| Material | Eg (eV) |
|---|---|
| PrSi | 0 |
| PrFeO₃ | 1.99 |
| PtTi₃ | 0 |
| SrPt₂Bi₂ | 0 |
| PtBiTe | 0 |
| CePt₂In₇ | 0 |